Nb3Sb has no band gap: it is a metal.

The band gap of TiIrSb is around 2.4 eV.

Pb9Sb8S21 is a semiconductor. Its band gap is 1.5 eV.

The band gap of KSb is around 0.9 eV.